[experimental] NH9NiC2O4Cl2 (P21, 293 K): unit cell = 9.82 Å³ per atom
[experimental] GdRh3C (Pm-3m, powder, cubic perovskite): unit cell = a = 4.148 Å
[experimental] C9H11NO2 (P-1, 293 K): unit cell = 9.14 Å³ per atom
[experimental] BaZnF4 (Cmc21, 113 K): unit cell = a = 4.184 Å, b = 14.496 Å, c = 5.825 Å, 14.72 Å³ per atom